According to lab measurements, LuInCo4 (F-43m, powder, C15b site-ordered cubic Laves, 300 K) has a unit cell of a = 7.04 Å.
In the laboratory, Ga1.02Fe4.98 (Im-3m) shows a unit cell of a = 2.9 Å.